Band gap
- HfS0.4Se1.6: 1.35 eV
- RbTb2CuSe4: 1.62 eV
- In0.4Ga1.6HgSe4: 1.99 eV
- Cu2CeSe3: 0.22 eV
- Nd4Se3O4: 1.87 eV
- CdIn2Se4 (α): 1.51 eV
- CdTl2SnSe4: 1.39 eV
- Zn0.92Cd0.08Se: 2.61 eV
- gallium selenide (GaSe): 2.05 eV
- PbTaSe2: 0 eV